NaYbO₂ is known to have a bandgap of 4.5 eV. YH₃ possesses a bandgap of 2.45 eV. Y₅Ge₃ has no bandgap: it is a metal. YS is a metal, with no bandgap.